Experimental results

Researchers measured BeCl2 (Ibam, powder, 298 K) and found that its formation enthalpy is -490 kJ/mol.

When Li2Ga (Cmcm, by direct reaction calorimetry) is measured, the formation enthalpy is -74 kJ/mol.

When Al3Pt5 (Pbam) is measured, the formation enthalpy is -704 kJ/mol.

Researchers measured LiCaN (Pnma, powder) and found that its formation enthalpy is -217 kJ/mol.

Researchers measured Zr2Ni7 (C2/m, powder) and found that its formation enthalpy is -413 kJ/mol.

Researchers measured CsBrO3 (R3m, 298.15 K) and found that its formation enthalpy is -376 kJ/mol.

Researchers measured Tl(CuTe)2 (I4/mmm, 298 K) and found that its formation enthalpy is -94 kJ/mol.

When FeH2SO5 (C2/c, 298.15 K) is measured, the formation enthalpy is -1240 kJ/mol.

When AlPO4 (P3121, powder) is measured, the formation enthalpy is -1730 kJ/mol.

Researchers measured Ti2Ni (Fd-3m) and found that its formation enthalpy is -76 kJ/mol.

Researchers measured Fe3Si (Fm-3m, 298 K) and found that its formation enthalpy is -80 kJ/mol.

Researchers measured CaAl4O7 (C2/c, 298 K) and found that its formation enthalpy is -4010 kJ/mol.

When SmS (Fm-3m, 298 K) is measured, the formation enthalpy is -431 kJ/mol.

When PtSn (P63/mmc, 298 K) is measured, the formation enthalpy is -117 kJ/mol.

Researchers measured AlIr (Pm-3m, give or take 0.018, by direct synthesis calorimetry) and found that its formation enthalpy is -185 kJ/mol.

When ThC (Fm-3m, 298 K) is measured, the formation enthalpy is -124 kJ/mol.

When LaZn11 (I41/amd, give or take 0.024, at 298 K, by solution calorimetry in tin) is measured, the formation enthalpy is -257 kJ/mol.

When Li3AlF6 (C2/c, 298 K) is measured, the formation enthalpy is -3380 kJ/mol.

When Li2W0.85Mo0.15O4 (R-3, 298.15 K) is measured, the formation enthalpy is -1590 kJ/mol.

When SrN6 (Fddd) is measured, the formation enthalpy is 7.2 kJ/mol.

Researchers measured CeMg (Pm-3m, powder) and found that its formation enthalpy is -26 kJ/mol.

When TlCuSe2 (I-42d, 298 K) is measured, the formation enthalpy is -97 kJ/mol.

Researchers measured La3Al11 (Immm, powder) and found that its formation enthalpy is -574 kJ/mol.

When CaMg2 (P63/mmc, by acid solution calorimetry) is measured, the formation enthalpy is -39 kJ/mol.

Researchers measured PbS (Fm-3m, powder, 298 K) and found that its formation enthalpy is -98 kJ/mol.

When ZrMo2 (Fd-3m, powder) is measured, the formation enthalpy is -17 kJ/mol.

When BaH2 (Pnma, 298 K) is measured, the formation enthalpy is -179 kJ/mol.

When Na2Se (Fm-3m, 298 K) is measured, the formation enthalpy is -342 kJ/mol.

When BaO (Fm-3m, 298 K) is measured, the formation enthalpy is -548 kJ/mol.

When BaMoO4 (I41/a, powder, scheelite, tetragonal, 298.15 K) is measured, the formation enthalpy is -1550 kJ/mol.

When TbO2 (Fm-3m, powder) is measured, the formation enthalpy is -971 kJ/mol.

When VB2 (P6/mmm, at 298 K, by solute-solvent drop calorimetry) is measured, the formation enthalpy is -212 kJ/mol.